Gap
- CsYbZnS3: 2.61 eV
- Cs2HgSe2: 2.9 eV
- Cs2Cd3Te4: 2.45 eV
- CsBiGeS4: 2.28 eV
- CsAgSe4: 1.63 eV
- Cs2O: 2.0 eV
- CsTaGeS5: 1.99 eV
- Cs2SnCl4.25Br1.75: 3.77 eV
- Cs2FeAgCl6: 1.55 eV
- Cs2Te: 3.3 eV